compound	value (lab-measured) [mole fraction CdTe]
CdSe (P63mc): Te fraction x in CdSe1-xTex at which the CdSe-rich (wurtzite) solid solution ends and the two-phase region (x = 0.35 to 0.45) begins, from EMF-measured CdTe activities in Te-saturated alloys at 720-840 K; the activities deviate positively from Raoult's law	0.35